{"formula": "Yb2Zn17 (R-3m)", "source": "experimental", "melting point [K]": 1030}
{"formula": "Li2WO4 (R-3, powder)", "source": "experimental", "melting point [K]": 1020}
{"formula": "GaSe (P-6m2)", "source": "experimental", "melting point [K]": 1210}
{"formula": "ThCl4 (I41/amd)", "source": "experimental", "melting point [K]": 1040}
{"formula": "Cr2O3 (R-3c)", "source": "experimental", "melting point [K]": 2710}
{"formula": "Gd2O3 (Im-3m)", "source": "experimental", "melting point [K]": 2690}
{"formula": "Lu2O3 (Ia-3)", "source": "experimental", "melting point [K]": 2760}
{"formula": "Rb2Se (Fm-3m)", "source": "experimental", "melting point [K]": 1010}
{"formula": "Th5Sn3 (P63/mcm)", "source": "experimental", "melting point [K]": 2070}
{"formula": "CsF (Fm-3m)", "source": "experimental", "melting point [K]": 976}
{"formula": "PrB6 (Pm-3m)", "source": "experimental", "melting point [K]": 2880}
{"formula": "TmPS4 (I41/acd)", "source": "experimental", "melting point [K]": 1360}
{"formula": "UPb3 (Pm-3m)", "source": "experimental", "melting point [K]": 1490}
{"formula": "Zn(ReO4)2 (P-3m1)", "source": "experimental", "melting point [K]": 974}
{"formula": "C17H36 (Fmmm)", "source": "experimental", "melting point [K]": 295}
{"formula": "Gd2SeO2 (P-3m1, powder)", "source": "experimental", "melting point [K]": 2350}
{"formula": "As2Se3 (P21/c)", "source": "experimental", "melting point [K]": 650}
{"formula": "CdSb (Pbca)", "source": "experimental", "melting point [K]": 729}
{"formula": "Se (P3221)", "source": "experimental", "melting point [K]": 494}
{"formula": "TiAu2 (I4/mmm)", "source": "experimental", "melting point [K]": 1730}
{"formula": "Pd (Fm-3m)", "source": "experimental", "melting point [K]": 1820}
{"formula": "Si (Fd-3m)", "source": "experimental", "melting point [K]": 1690}
{"formula": "TlSbS2 (P-1)", "source": "experimental", "melting point [K]": 757}
{"formula": "SmTl (Pm-3m)", "source": "experimental", "melting point [K]": 1490}